formula	unit cell (experimental)
Al2O3 (R-3c, 300 K)	a = 4.75 Å, c = 12.99 Å, 8.5 Å³ per atom
Cs2SnI6 (Fm-3m, powder, cubic K2PtCl6 type, 300 K)	a = 11.64 Å
NiSe2 (Pa-3)	a = 5.96 Å, 17.7 Å³ per atom
C20H14CdN4O8 (P-1, 100 K)	11.4 Å³ per atom
SbPdSe (P213)	a = 6.32 Å, 21.0 Å³ per atom
C5H8O2N4 (Pca21, 100 K)	a = 9.78 Å, b = 11.04 Å, c = 6.6 Å, 9.4 Å³ per atom
NdSiRu (P4/nmm)	a = 4.2 Å, c = 6.81 Å, 20.0 Å³ per atom
InAsF6 (R-3, 200 K)	a = 7.5 Å, c = 7.75 Å
CuTe2Br (P21/c)	28.4 Å³ per atom
TiPbO3 (P4mm, powder, 300 K)	a = 3.9 Å, c = 4.15 Å
VPt3 (Fm-3m)	a = 3.88 Å
CuHgSI (Pna21)	a = 7.18 Å, b = 8.34 Å, c = 6.99 Å
Na2NiH20S2O18 (P21/c, 293 K)	9.1 Å³ per atom
Li2CaSi (Pmmn, 295 K)	a = 5.75 Å, b = 4.62 Å, c = 6.34 Å
InMnO3 (P-3c1, powder, hexagonal manganite, centrosymmetric P-3c, 293 K)	a = 5.88 Å, c = 11.49 Å
MgSiO3 (Pbcn, 298 K)	a = 9.26 Å, b = 8.74 Å, c = 5.32 Å, 10.8 Å³ per atom
LuNdV2O8 (I41/amd)	a = 7.18 Å, c = 6.34 Å
TmNi2B2C (I4/mmm, 295 K)	a = 3.49 Å, c = 10.59 Å
Tm5Rh2In4 (Pbam, polycrystal, 295 K)	c = 3.54 Å
BaRuO3 (P63/mmc, 6-layer polytype, powder)	a = 5.72 Å, c = 14.06 Å
NiMnSb (F-43m)	a = 5.93 Å
FeS (P4/nmm, tetragonal PbO-type)	c = 5.04 Å
C7H8CuIN2O (P-1, 153 K)	11.2 Å³ per atom
C2H6O3N8 (P-1, 173 K)	9.8 Å³ per atom
La5Bi3Br (P63/mcm)	a = 9.74 Å, c = 6.79 Å, 31.0 Å³ per atom
H5C6BrO3 (P21/c, 150 K)	11.8 Å³ per atom
YbPb (P4/mmm)	a = 3.6 Å, c = 4.44 Å, 28.7 Å³ per atom
V6O13 (C2/m)	11.5 Å³ per atom
BaSnGe3O9 (P-6c2)	a = 6.89 Å, c = 10.23 Å, 15.0 Å³ per atom
Cu2Zn0.2Fe0.8SnS4 (I-42m)	a = 5.45 Å, c = 10.76 Å
FeCoSn (P63/mmc, polycrystal, 295 K)	a = 4.19 Å, c = 5.21 Å
Pd3Sn (Pm-3m)	a = 3.98 Å